Sn2SbSe2I3's band gap is approximately 1.22 eV.

What is the band gap of Cs2TiBr2I4? It is 1.04 eV.

Rb2SnBr5.5I0.5 exhibits a band gap of about 2.29 eV.

The conduction band of Cs4PbI6 lies about 3.38 eV above its valence band.